| Material | E_g (eV) |
|---|---|
| indium(III) nitride | 0.7 |
| indium(III) sulfide | 2.0 |
| tetraindium triselenide | 0.65 |
| Ba2BiInS5 | 1.55 |
| BaCu3InS4 | 2.02 |
| In0.82Ga0.18As | 0.54 |
| niobium indium carbide | 0 |
| KInSn2S6 | 2.17 |
| Li2In2GeS6 | 3.45 |
| LuIn3 | 0 |